Take the band gap of AgH₃C₄IN to be around 2.92 eV. C₄H₁₀N₂O₄ has a 5.1 eV band gap. BiB₂O₄(OH) is a wide-gap material whose band gap is 4.28 eV. The conduction band of dihydrogen monoxide lies 7.4 eV above its valence band.